Gd4O4Se3 possesses an energy gap of approximately 1.46 eV.

With an energy gap of 3.28 eV, Gd2MoO6 is a wide-gap material.

The valence and conduction bands of GdPdBi are separated by 0.08 eV.

It takes 0.46 eV to lift an electron across the energy gap of PbGd2Te4.

Gd4Ti(SeO)4 (Eg = 0.38 eV) is a narrow-gap material.

The accepted value for the energy gap of Gd2SnSe5 is around 1.7 eV.

BiGdO3 has a 2.25 eV energy gap.

Gd2SiO5 is an insulator whose energy gap is around 5.95 eV.

The accepted value for the energy gap of KGd(WO4)2 is about 4.3 eV.

For Gd2SeO2, Eg = 3.6 eV.